Band gap
- Sr2TiO3F2: 3.36 eV
- KSrCO3F: 6.36 eV
- SnI2(O3F)2: 4.08 eV
- K2SbF2Cl3: 4.01 eV
- Sr2SnS3F2: 3.06 eV
- KPb2C2O6F: 3.9 eV